LaS0.813Se0.187F has a 2.53 eV energy gap.

AgPbSbS3 is characterized by an energy gap of 1.5 eV.